What is the forbidden gap of europous oxide? It is 1.12 eV. With a forbidden gap of about 3.21 eV, Lu0.5Pr0.5VO4 is a wide-gap material. The accepted value for the forbidden gap of Li2Co(WO4)2 is 2.96 eV. Potassium hexatitanate is characterized by a forbidden gap of about 3.5 eV. Ti0.995V0.005O2 is characterized by a forbidden gap of 3.21 eV. Take the forbidden gap of holmium orthoferrite (HoFeO3) to be about 2.07 eV. Arsenic(III) oxide (As2O3) has a forbidden gap of 4.0 eV. What is the forbidden gap of K6Sb12O18(SbS3)2? It is 2.25 eV. Pb2V2Se2O11 exhibits a forbidden gap of 2.39 eV. Lanthanum dititanate (La2Ti2O7) has a forbidden gap of approximately 3.8 eV.